Eg(AgInGeSe₄) = 1.58 eV. K₂Ag₂GeSe₄ is characterized by a band gap of 2.0 eV. AgBi₃S₅ is a semiconductor whose band gap is about 0.6 eV. Ag₂Ta₄O₁₁ possesses a band gap of 3.9 eV. The band gap in AgTlSe₂ amounts to 0.72 eV. Silver gallium telluride has a 1.32 eV band gap. Silver sulfite (Ag₂SO₃) has a wider band gap (3.31 eV) than Ag₆PS₅Br (1.95 eV). It takes around 1.2 eV to lift an electron across the band gap of silver(I) oxide. Consider Ag₂SrSiS₄, which has a band gap of 2.08 eV.